Table 6. Band gap of some solids
Material	E_g (eV)
Cs3Bi0.4Sb1.6Br9	2.47
Cs2NaLu0.995Ce0.005Br6	6.46